The bandgap in Ba2La2Zn(WO6)2 amounts to approximately 3.75 eV.

Take the bandgap of Ba3SiO to be about 0.62 eV.

Ba2InSbSe5 is known to have a bandgap of 1.92 eV.

The valence and conduction bands of Ba4Hf1.056Zr2.944S12 are separated by 1.88 eV.

It takes around 5.59 eV to lift an electron across the bandgap of Ba3Y4O9.

ZnBaOS is a wide-gap material. Its bandgap is approximately 3.9 eV.